Experimental results

composition	highest zone-centre phonon (measured) [cm⁻¹]
CsCuC2 (P42/mmc, powder)	1940
CrPS4 (C2/m)	610
ZrSiS (P4/nmm, tetragonal PbFCl-type, 300 K)	347
ZnWO4 (P2/c)	906
Sr2MgWO6 (I4/m, powder)	857
TaNO (P21/c, powder)	835
Co0.2Zn0.8Fe2O4 (Fd-3m)	682
Cs3TaO8 (I-42m, powder)	830
MoP (P-6m2)	409
Na0.33V2O5 (C2/m, monoclinic beta tunnel structure, 300 K)	1010
InCuSnS4 (Fd-3m)	353
NiCrO4 (Cmcm, powder)	925